CsNiI₃ is characterized by a forbidden gap of 1.47 eV. The forbidden gap in Cs₄PbBr₆ amounts to around 3.9 eV.